The valence and conduction bands of NaK₃Sn₃Se₈ are separated by 2.2 eV.

Take the band gap of ZnSnSb₂ to be 0.4 eV.

Ce₂Sn₅ is a metal (E_g = 0 eV).

The valence and conduction bands of CdSnSCl₂ are separated by about 2.87 eV.

For SnS1.62Se0.38, the band gap is 1.79 eV.

Li₂MnSn₃S₈ possesses a band gap of about 1.28 eV.

The band gap of Nb₄Sn is 0 eV, as it is metallic.

Rb₂Sn₄S₉ is a semiconductor with a band gap of 2.56 eV.

The accepted value for the band gap of Ca₂SnS₄ is 2.32 eV.

The valence and conduction bands of SnI₂ are separated by 2.4 eV.